It takes about 2.06 eV to lift an electron across the bandgap of copper aluminium ditelluride.

It takes 1.8 eV to lift an electron across the bandgap of Al0.08In1.92Se3.

MoAl3 is metallic, so its bandgap is 0 eV.

Co2CrAl is metallic, so its bandgap is 0 eV.